Ce(AgGe)2 is a metal, with no band gap.

For silver molybdate, the band gap is approximately 3.38 eV.

Consider silver indium diselenide (AgInSe2), which has a band gap of about 1.23 eV.

The band gap in silver gallium ditelluride (AgGaTe2) amounts to 1.32 eV.

Going from AgTlTe2 to In2Cu0.9AgTe4, the band gap rises from 0.6 eV to 0.89 eV.